MnHg is a metallic conductor, and has no forbidden gap.

The valence and conduction bands of Hg0.316Cd0.684Se are separated by about 1.03 eV.